Researchers measured AgTmS2 (Fm-3m) and found that its unit cell is a = 5.501 Å.
Researchers measured U2Ga8Ru (P4/mmm) and found that its unit cell is a = 4.293 Å, c = 11.059 Å, 18.53 Å³ per atom.
When PbC6PO9N3H8 (P-1, 213 K) is measured, the unit cell is 11.02 Å³ per atom.
When CsAsF6 (R-3) is measured, the unit cell is a = 7.723 Å.
Researchers measured SrNdFeRuO6 (Pnma, 300 K) and found that its unit cell is a = 5.543 Å.
When H14PbC6I4N4 (Pnma, 293 K) is measured, the unit cell is a = 8.637 Å, b = 20.346 Å, c = 9.785 Å, 14.82 Å³ per atom.
Researchers measured Ti0.9957Fe0.0043 (P63/mmc) and found that its unit cell is a = 2.949 Å, c = 4.684 Å.
Researchers measured Li2NiW2O8 (P-1) and found that its unit cell is 10.34 Å³ per atom.
Researchers measured Cs5In3As4 (P21/c, 293 K) and found that its unit cell is 35.00 Å³ per atom.
When Co2MnSi (Fm-3m, polycrystal) is measured, the unit cell is a = 5.65 Å.
Researchers measured C13H12Cl2N2OZn (P-1, 293 K) and found that its unit cell is 11.85 Å³ per atom.
Researchers measured NaWF6 (Fm-3m, powder) and found that its unit cell is a = 8.18 Å.
Researchers measured NaFe3H6S2O14 (R-3m, 220 K) and found that its unit cell is a = 7.309 Å, c = 16.542 Å, 9.81 Å³ per atom.
When BaCrP2O7 (P-1) is measured, the unit cell is a = 5.382 Å, b = 7.271 Å, c = 7.589 Å.
Researchers measured Li2CuO2 (Immm, orthorhombic Immm, 2 K) and found that its unit cell is a = 3.661 Å, b = 2.866 Å, c = 9.397 Å.
Researchers measured EuLu2O4 (Pnma, powder) and found that its unit cell is c = 11.748 Å.
When Ba2Cu3O4Cl2 (I4/mmm) is measured, the unit cell is a = 5.519 Å, c = 13.834 Å.
Researchers measured Ca2Y0.99Eu0.01SbO6 (P21/c) and found that its unit cell is a = 5.589 Å, b = 5.802 Å.
When PrNi0.79Bi1.98 (P4/nmm, 295 K) is measured, the unit cell is a = 4.52 Å, c = 9.6 Å.
Researchers measured KSnPS4 (P21/c, 100 K) and found that its unit cell is 24.97 Å³ per atom.
When Y5(SiSb)2 (Cmce) is measured, the unit cell is a = 14.971 Å, b = 7.855 Å, c = 7.82 Å.
When SrAgP (P63/mmc) is measured, the unit cell is a = 4.409 Å.
Researchers measured AgSbTe2 (Pm-3m, 295 K) and found that its unit cell is a = 6.079 Å.
When CsAuSe3 (C2/c) is measured, the unit cell is a = 6.483 Å, b = 13.789 Å, c = 7.651 Å.